The band-gap energy is 0 eV for UCoGa, 1.31 eV for ZnFe4CoO8, 0 eV for dicobalt boride (Co2B), 0 eV for CoNb4Si, 0 eV for NdCoAsO, 3.22 eV for cobalt tantalate, 3.5 eV for Sr2Co(BO3)2, 0 eV for Ce2CoIn8, 0 eV for Mn2CoGa and 0 eV for EuCo2Si2.